CsCuZrS₃
Bandgap: 1.42 eV

ZrAs
Bandgap: 0 eV

Ge₂Zr
Bandgap: 0 eV

Ba₂ZrTiO₆
Bandgap: 3.3 eV